Measurements on NH5Hg3C3OCl7 (P-1, 200 K) yield a unit cell of 18.87 Å³ per atom.